Table 8. Gap of some solids
Material	Eg (eV)
AgAs2La	0
silver metaperiodate	1.69
cadmium aluminum sulfide	4.2
Os4Al13	0
LuAl3	0
Al0.4Ga0.6Sb	1.16
Ba2AlSbS5	2.57
SrSn0.8Al0.2O3	4.0
(Al0.11Ga0.89)2O3	4.88
C12A7 (Ca12Al14O33)	7.0